Forbidden gap
- Si0.068Ge0.916Sn0.016: 0.71 eV
- Sn (white): 0 eV
- BiSnSbO6: 2.83 eV
- Sn2SbSe2I3: 1.22 eV
- tritin tetranitride: 1.55 eV
- Cu2ZnSn0.5Ge0.5S4: 1.94 eV
- tin(II) oxide: 0.7 eV
- Na2BaSnS4: 3.27 eV
- Ge0.914Sn0.086: 0.59 eV
- Sn4As3: 0 eV